| Crystal | Band gap (eV) |
|---|---|
| Ba₅Nb₄O₁₅ | 3.8 |
| lutetium pyrosilicate | 7.15 |
| SrCaTa₂(NO₂)₂ | 2.35 |
| Co0.6Zn0.4Fe2O4 | 1.32 |